formula, source, thermal conductivity [W/(m K)]
"InAs (F-43m, 300 K)", experimental, 30
"FeS2 (Pa-3, 295 K)", experimental, 47.8
"Pb0.4Sn0.6Te0.5Se0.5 (Fm-3m, subtracted, 295 K)", experimental, 0.61
"Zr0.942Y0.058O1.971 (P42/nmc, 295 K)", experimental, 3.2